| Material | Forbidden gap (eV) |
|---|---|
| CsCe2CuSe4 | 1.55 |
| RbCuTeS3 | 1.95 |